What is the bandgap of Lu0.5Sc0.5FeO3? It is 1.75 eV. Ga2O3 (β) and La2O3 have bandgaps of 4.85 and 6.0 eV, respectively. It takes approximately 3.4 eV to lift an electron across the bandgap of Cr2O3. The bandgap of Ba5Nb4O15 is 3.8 eV. SnO2 possesses a bandgap of around 3.6 eV.